Experimental results

BaF2 (Fm-3m, at 589.3 nm): Piezo-optic constant q11 - q12 at 589.3 nm: change of 1/n^2 for light polarised along the stress minus that across it, per unit uniaxial stress along [001] (tension positive) by measurement -> value -2.93 1e-12 1/Pa